Band gap
- Cs2ZnSn3Se8: 2.12 eV
- Zn2In2S5: 2.62 eV
- K2ZnTe2: 3.0 eV
- zinc diarsenide: 0.92 eV
- ZrZn2: 0 eV
- zinc orthotitanate: 3.44 eV